CuGaSSe
Band gap: 2.08 eV

Cu₂OSeO₃
Band gap: 2.5 eV

KCeSe₄
Band gap: 1.59 eV

RhSe₃
Band gap: 0.7 eV

Al0.08In1.92Se3
Band gap: 1.8 eV

Na₆ZnSe₄
Band gap: 3.0 eV